composition	transverse speed of sound (measured) [km/s]
MgSiN2 (Pna21, polycrystal)	5.99
AgTl2I3 (R-3, polycrystal, 96% dense, 300 K)	1.138
PbGa6Te10 (P3221, ceramic, 98% dense, alpha, trigonal filled beta-Mn type, 298 K)	1.606
Ni (Fm-3m, polycrystal, 295 K)	3
YS (Fm-3m)	3.181
TiB1.97 (P6/mmm)	7.66
Ti2SC (P63/mmc, ceramic, hexagonal 211 MAX phase, 300 K)	5.2
Rh (Fm-3m, polycrystal)	3.64
Mn2GeO4 (Imma, polycrystal, 97.9% dense)	3.68
FeS2 (Pa-3, 295 K)	5.006
Al (Fm-3m, fcc)	3.13
LiBr (Fm-3m, at 298 K)	2.07
NaCl (Fm-3m, B1 rock salt, 300 K)	2.612